LaFe0.5Mo0.5O3
Bandgap: 2.03 eV

CsFe₂As₂
Bandgap: 0 eV

Fe₂TiO₄
Bandgap: 2.12 eV

Fe₂SiSe₄
Bandgap: 0.66 eV

FeGe
Bandgap: 0 eV

Fe₂O₃
Bandgap: 2.2 eV

SrFe₄Sb₁₂
Bandgap: 0 eV

CaFeOS
Bandgap: 1.43 eV

FeNbO₄
Bandgap: 2.05 eV

LaBiFe₂O₆
Bandgap: 2.17 eV